The band gap of NdOs4As12 is 0 eV, as it is metallic. Nd4(GeS4)3 is known to have a band gap of around 2.62 eV. The band gap of Nd2S3 is 2.65 eV. Going from NdCuTeO to Nd2Hf2O7, the band gap rises from 2.26 eV to 5.0 eV. The accepted value for the band gap of Nd2SO2 is about 4.28 eV.